Band gap
- NaI: 5.9 eV
- BiBr0.5I0.5: 0.1 eV
- Fe(IO3)3: 2.1 eV
- CsGeI3: 1.6 eV
- PbSbO2I: 2.48 eV
- Sn2SbS1.8Se0.2I3: 1.6 eV